Values from experiment

[measured] Al2Os (I4/mmm): unit cell = a = 3.162 Å, c = 8.302 Å
[measured] GdRh5 (P6/mmm): unit cell = a = 5.168 Å, c = 4.306 Å, 16.60 Å³ per atom
[measured] MoPb2O5 (C2/m): unit cell = a = 14.222 Å, b = 5.785 Å, c = 7.326 Å
[measured] RbUF6 (C2/m, powder, 298 K): unit cell = b = 8.056 Å
[measured] AsH9C6O6 (R3c): unit cell = a = 13.203 Å, c = 9.639 Å, 11.02 Å³ per atom
[measured] CsAu (Pm-3m): unit cell = a = 4.263 Å
[measured] Gd2TeO2 (I4/mmm, powder): unit cell = a = 3.96 Å, c = 12.547 Å
[measured] ZrO2 (P21/c, powder): unit cell = a = 5.148 Å, b = 5.201 Å, c = 5.321 Å
[measured] SnPH5NO4F (Pnma): unit cell = a = 6.673 Å, b = 5.336 Å, c = 15.291 Å, 10.47 Å³ per atom
[measured] LiTbF4 (I41/a, nanostructure): unit cell = a = 5.18 Å, c = 10.87 Å
[measured] IrMnSb (F-43m, powder): unit cell = a = 6.164 Å
[measured] Nd0.7Gd0.3AlO3 (Pnma, 295 K): unit cell = b = 7.482 Å
[measured] Ti0.902Zr0.114Al0.984 (P4/mmm): unit cell = c = 4.086 Å
[measured] RbBrF6 (R-3, K[AsF6] type, 100 K): unit cell = a = 7.576 Å, c = 7.568 Å
[measured] C11H8NO (P-1, 123 K): unit cell = 9.08 Å³ per atom
[measured] TiCoSi (Pnma, powder): unit cell = c = 6.927 Å